Values from experiment

## ZnGeP2 (I-42d): Approximate peak wavelength, at low temperature, of the shorter-wavelength of two sub-gap optical absorption bands that involve the singly ionised Zn vacancy in ZnGeP2 (an optical transition, not a thermal level)
Lab-measured results
value: 1.2 micrometre

## CaF2 (Fm-3m): Wavelength of the near-infrared (second) d-d absorption band that eight-coordinated Co2+ introduces within the band gap of CaF2; a transition of the dopant, not the host's band gap
Lab-measured results
value: 1.5 micrometre